$E_g$(WS2) = 1.35 eV. CsTaWO6 ($E_g$ = 3.5 eV) is a wide-gap material. What is the band gap of Tc3W2? It has none, as it is a metal. The band gap of Bi4MoWO12 is 2.59 eV. Cu2WO4's band gap is about 1.97 eV. Be22W is a metal ($E_g$ = 0 eV). Consider LaWN3, which has a band gap of 1.2 eV. Gd3WO6Cl3 is characterized by a band gap of around 3.65 eV. Bi2W2O9 has a band gap of 3.0 eV. The conduction band of BiYWO6 lies 2.71 eV above its valence band.